Another example is C₁₄H₈S₂, with a bandgap of around 3.25 eV. Consider C₅H₆ClN₃O₂, which has a bandgap of 2.87 eV.